Table 5. Bandgap of some solids
Material	Eg (eV)
Bi2Ti2O7	3.0
Ba2FeBiS5	1.28
Bi2MoO6	2.7
Mg3Sb1.5Bi0.5	0.28
Bi1.1Sb0.9Te2S	0.36
Bi2Te1.6S1.4	0.2
Bi(BO2)3	4.55
BiMnO3	0.9
PbBiO2Cl	2.55
Bi2Te1.584S1.416	0.2